Table 9. Band-gap energy of some solids
Material	Eg (eV)
Tl2GeTe5	0.17
RuTe2	0.25
MgTe	3.5
SnSe0.8Te0.2	0.6
Pb0.93Sn0.07Te	0.16
Cd0.877Zn0.123Te	1.58